formula, source, magnetic order
"GeRhTm (Pnma, at low temperature)", lab-measured, antiferromagnetic
"Nd2Sn2O7 (Fd-3m, in an all-in/all-out pattern, at 0.06 K)", lab-measured, antiferromagnetic